Consider CsPbBr1.8Cl1.2, which has a band gap of 2.53 eV. CsSn0.66Ge0.34Br3 has a 1.9 eV band gap. Another example is CsGaS₃, with a band gap of about 2.78 eV. Cs2SnCl2.57Br3.43 has a wider band gap (3.51 eV) than Cs₂InP₂S₇ (3.24 eV). CsBi₄Te₆ exhibits a band gap of 0.1 eV. The band gap of Cs₃Sb₂Br₉ (2.36 eV) is narrower than that of CsPbBr0.6Cl2.4 (2.79 eV). CsGeB₃O₇ is an insulator whose band gap is 5.76 eV. CsEuBr₃ is a semiconductor. Its band gap is approximately 2.9 eV.